| Crystal | Eg (eV) |
|---|---|
| MnHg | 0 |
| HgSb4S8 | 1.68 |
| Hg3AsSe4Br | 2.1 |
| mercury gallium selenide | 1.95 |